compound	value (measured) [eV]
TiH2 (Fm-3m): Effective activation enthalpy for deuterium diffusion in the deuteride TiD1.98, where 1% of the tetrahedral D sites are vacant; a diffusion barrier, not a vacancy formation energy	0.67
TiO2 (P42/mnm): Activation energy of electrical conduction (200-370 K) in rutile TiO2-xFx with x = 0.7 (35% of O replaced by F), up from 0.17 eV at x = 0.3; the authors ascribe it to excitation of Ti3+ d electrons into the conduction band. It is not the band gap	0.28